CuPS3 has a 2.2 eV band gap.

Ga0.51In0.49P is characterized by a band gap of 1.9 eV.